Reported measurements

Cu (Fm-3m, 300 K) was studied experimentally, and its heat capacity equals 24.45 J/(mol K).
As measured, HgS (P3121, 298.15 K) is found to have a heat capacity of 48.4 J/(mol K).
NaBr (Fm-3m, 300 K) was studied experimentally, and its heat capacity equals 51.9 J/(mol K).
ZnS (F-43m, 298.15 K) was studied experimentally, and its heat capacity equals 46 J/(mol K).
ZrO2 (P21/c, 298.15 K) was studied experimentally, and its heat capacity equals 56.19 J/(mol K).
NiS (R3m, 298.15 K) was studied experimentally, and its heat capacity equals 47.1 J/(mol K).
As measured, Na2O2 (P-62m, 298.15 K) is found to have a heat capacity of 89.2 J/(mol K).
SrF2 (Fm-3m, 298.15 K) was studied experimentally, and its heat capacity equals 69.99 J/(mol K).
As measured, SnSe (Pnma, 298.15 K) is found to have a heat capacity of 51.76 J/(mol K).
As measured, C6H11F6N2P (P21/c, 298.15 K) is found to have a heat capacity of 331 J/(mol K).
As measured, MgO (Fm-3m, 300 K) is found to have a heat capacity of 37.4 J/(mol K).
As measured, LuPO4 (I41/amd, 298.15 K) is found to have a heat capacity of 99.72 J/(mol K).
GaAs (F-43m, 300 K) was studied experimentally, and its heat capacity equals 46.8 J/(mol K).
As measured, TlNO3 (Pnma, 298.15 K) is found to have a heat capacity of 99.5 J/(mol K).
CrCl3 (C2/m, 298.15 K) was studied experimentally, and its heat capacity equals 91.8 J/(mol K).
As measured, Ba (Im-3m, 298.15 K) is found to have a heat capacity of 28.11 J/(mol K).
As measured, BaO (Fm-3m, 298.15 K) is found to have a heat capacity of 47.3 J/(mol K).
Os (P63/mmc, 298.15 K) was studied experimentally, and its heat capacity equals 24.69 J/(mol K).
As measured, SrCO3 (Pnma, 298.15 K) is found to have a heat capacity of 86.5 J/(mol K).
As measured, NiF2 (P42/mnm, 298.15 K) is found to have a heat capacity of 64.11 J/(mol K).
As measured, Sr (Fm-3m, 298.15 K) is found to have a heat capacity of 26.84 J/(mol K).
As measured, Na2CO3 (C2/m, 298.15 K) is found to have a heat capacity of 112.3 J/(mol K).
Eu2O3 (C2/m, 298.15 K) was studied experimentally, and its heat capacity equals 122.3 J/(mol K).
As measured, Ta (Im-3m, 295 K) is found to have a heat capacity of 25.33 J/(mol K).